Another example is Li₂HfTeO₆, with a forbidden gap of around 3.98 eV. Hf0.75Nb0.25 has a forbidden gap of 0 eV. It is a metal. HfOsP is a metallic conductor, and has no forbidden gap. HfV₂ has a forbidden gap of 0 eV. It is a metal. The valence and conduction bands of hafnium triselenide (HfSe₃) are separated by around 1.02 eV. HfS1.2Se0.8's forbidden gap is approximately 1.66 eV. CoHf₂ is a metal, with no forbidden gap. Neodymium hafnium oxide is known to have a forbidden gap of approximately 5.0 eV. AsHfOs is a metallic conductor, and has no forbidden gap. For HfS1.36Se0.64, Eg = 1.66 eV.